| Compound | $E_g$ (eV) |
|---|---|
| copper(II) tantalate (CuTa2O6) | 2.4 |
| KThCuS3 | 2.95 |
| SrTmCuS3 | 2.57 |
| CZSiS (Cu2ZnSiS4) | 3.04 |
| EuCu2SiS4 | 2.36 |
| Cu6Si6O18 | 3.52 |